For Tm(IO₃)₃, E_g = 4.1 eV.

Ba₃SiO has a band gap of 0.62 eV.